For Na2Te3Mo3O16, $E_g$ = 2.95 eV. SmMo6Se8 is a metallic conductor, and has no band gap. AlMo3 is a metal, with no band gap. CsLiMoO4 exhibits a band gap of 4.2 eV. TmMo6S8 has a band gap of 0 eV. It is a metal. MoO3's band gap is 3.0 eV.